AgGaSnSe₄ exhibits a bandgap of approximately 1.7 eV. Consider SnS1.7Se0.3, which has a bandgap of around 1.87 eV. MnSb₂Se₄ is characterized by a bandgap of 0.31 eV. For Cu₂BaSnSe₂S₂, $E_g$ = 1.63 eV.